The band gap of TlSbP2Se6 is 1.68 eV.

UFe4P12 is a narrow-gap material. Its band gap is around 0.05 eV.

Al1.04In0.96P2 ($E_g$ = 2.3 eV) is a semiconductor.

What is the band gap of Rb3AuP2Se8? It is about 2.22 eV.

The band gap is 5.6 eV in In(PO3)3, against 2.55 eV in CsAgPSe3.

Li3AlP2 is a semiconductor. Its band gap is 2.75 eV.

CoP3 is a narrow-gap material whose band gap is around 0.43 eV.

Ga0.51In0.49P exhibits a band gap of 1.9 eV.

PdPAs exhibits a band gap of 0.45 eV.